Some typical values of the band gap are 2.22 eV for SbSBr, 2.13 eV for InBr, 2.0 eV for Pb7S2Br10, 0.62 eV for BiTeBr, 7.4 eV for RbBr and 2.17 eV for K2TeBr6.